{"formula": "Ti3Al (P63/mmc)", "source": "lab-measured", "elastic constant C11 [GPa]": 183}